How wide is the band gap in Rb2MnP2Se6? It's 2.41 eV.

LaOMnAs's band gap is around 1.07 eV.